| Crystal | Eg (eV) |
|---|---|
| LaS0.108Se0.892F | 2.23 |
| CuGa0.95In0.05Se2 | 1.65 |
| lithium gallium selenide (LiGaSe₂) | 3.57 |
| KAg₃Se₂ | 1.0 |